Laboratory data

- SrBrF (P4/nmm): elastic constant C33 (lab-measured) 53.3 GPa
- SnS2 (P-3m1, 2H (also labelled 1T), trigonal berndtite, 295 K): elastic constant C33 (lab-measured) 39 GPa
- MgZn2 (P63/mmc): elastic constant C33 (lab-measured) 126.4 GPa
- PbMoO4 (I41/a): elastic constant C33 (lab-measured) 92 GPa
- HoVO4 (I41/amd): elastic constant C33 (lab-measured) 310.5 GPa
- SrMoO4 (I41/a): elastic constant C33 (lab-measured) 104 GPa
- Os (P63/mmc, 300 K): elastic constant C33 (lab-measured) 819.9 GPa
- LaF3 (P-3c1): elastic constant C33 (lab-measured) 222 GPa
- Sb (R-3m): elastic constant C33 (lab-measured) 44.5 GPa
- ZnS (P63mc): elastic constant C33 (lab-measured) 140.8 GPa
- CdSe (P63mc): elastic constant C33 (lab-measured) 84.3 GPa